| Compound | Energy gap (eV) |
|---|---|
| CoAs2 | 0.35 |
| Lu2CoGa8 | 0 |
| Co2Ge3Te3 | 0.77 |
| PtCo | 0 |
| CoGeY | 0 |
| Co | 0 |